| Compound | Band gap (eV) |
|---|---|
| Cu₂BaGeS₄ | 2.49 |
| Ba(CuSe)₂ | 1.63 |